It takes around 1.7 eV to lift an electron across the bandgap of Cu2PbO2. H4Pb3C4Br4O4 is characterized by a bandgap of about 3.71 eV. The valence and conduction bands of lead carbonate (PbCO3) are separated by 4.4 eV. The valence and conduction bands of K2Pb3C3O9F2 are separated by 4.32 eV. PbFe0.5Nb0.5O3 is a semiconductor with a bandgap of 2.67 eV. How wide is the bandgap in lead(II) chromate (PbCrO4)? It's about 2.3 eV. Consider RbPb2Br5, which has a bandgap of approximately 3.51 eV. The bandgap of PbTa4O11 is around 3.8 eV. How wide is the bandgap in dicalcium plumbide (Ca2Pb)? It's around 0.46 eV. The bandgap in trilead tetraoxide (Pb3O4) amounts to around 2.14 eV.